Some typical values of the band gap are 0.27 eV for Sr(ZnSb)2, 3.8 eV for Sr2CdTeO6, 0 eV for Rh2Sr and 1.93 eV for SrBi2O6.